CeGa2 is a metallic conductor, and has no band gap.

Another example is GaTe0.65Se0.35, with a band gap of around 1.8 eV.